LaTaO2N
Band gap: 1.9 eV

Zr3N4 (I-43d)
Band gap: 1.6 eV